| Material | Bandgap (eV) |
|---|---|
| Rb₂TeCl₆ | 2.38 |
| Rb₂PtI₆ | 1.33 |
| RbPb₂Cl₅ | 4.83 |
| RbHfCuS₃ | 1.7 |
| RbAuCl₄ | 2.37 |
| Rb₂TeBr₆ | 2.19 |
| Rb₃AuP₂Se₈ | 2.22 |
| Rb₂Au₂I₆ | 1.11 |
| RbCaF₃ | 10.9 |
| RbSmGeSe₄ | 2.2 |